Experiments find that ZnCu2GeSe4 (I-4, powder) has a unit cell of a = 5.607 Å, c = 11.04 Å.
Experiment gives LiGeBO4 (I-4, powder) a unit cell of a = 4.508 Å.
Experiments find that KBe2B3O7 (P21, 293 K) has a unit cell of 11.05 Å³ per atom.
Experiments find that Lu9.89PdCd3.11 (P63/mmc) has a unit cell of c = 9.433 Å.
Experiment gives LiCo0.95Rh0.05O2 (R-3m) a unit cell of a = 2.818 Å, c = 14.07 Å.
Experiments find that NdMn2Si2 (I4/mmm) has a unit cell of a = 3.996 Å, c = 10.478 Å, 16.73 Å³ per atom.
Experiment gives MgHg (Pm-3m) a unit cell of a = 3.44 Å, 20.35 Å³ per atom.
Experiments find that C24H20CoN6O8 (P21/c, 296 K) has a unit cell of 10.27 Å³ per atom.
Experiments find that ScPtGe (Pnma, powder) has a unit cell of a = 6.589 Å.
Experiment gives CeZnAsO (P4/nmm, powder) a unit cell of a = 4.069 Å, c = 8.995 Å.
Experiment gives TlCuPSe3 (P21/c) a unit cell of a = 7.504 Å, b = 9.308 Å, c = 11.35 Å.
Experiments find that C6O2NBrF4 (Pna21, 93 K) has a unit cell of a = 5.672 Å, b = 10.948 Å, c = 12.265 Å, 13.60 Å³ per atom.
Experiments find that CaAlBO4 (Ccc2) has a unit cell of a = 8.269 Å, b = 15.227 Å, c = 5.733 Å, 12.89 Å³ per atom.
Experiment gives Zr10CrSb5 (I4/mcm) a unit cell of a = 11.097 Å, c = 5.566 Å.
Experiment gives CePdAl3 (I4mm, tetragonal BaNiSn3-type) a unit cell of a = 4.343 Å, c = 10.578 Å.
Experiment gives C8H16Cl2CuHg2N8 (P-1, 293 K) a unit cell of 12.41 Å³ per atom.
Experiment gives TiNi (P21/m, powder) a unit cell of a = 2.885 Å, b = 4.12 Å, c = 4.622 Å.
Experiments find that Nb5Se4 (I4/m, powder, 298 K) has a unit cell of a = 9.852 Å.
Experiment gives Gd2GeBr2 (P-3m1) a unit cell of a = 4.167 Å, c = 9.817 Å.
Experiments find that C4H9NO2 (C2/m, 298 K) has a unit cell of 8.38 Å³ per atom.
Experiment gives V3O5 (C2/c) a unit cell of 10.17 Å³ per atom.
Experiments find that LiTiPO5 (P-1) has a unit cell of 10.91 Å³ per atom.
Experiments find that C8H22N2O20 (P-1, 100 K) has a unit cell of a = 6.237 Å, b = 7.194 Å, c = 10.475 Å.
Experiments find that Ba2InSbSe5 (Cmc21, 153 K) has a unit cell of a = 4.305 Å, b = 18.968 Å, c = 13.034 Å.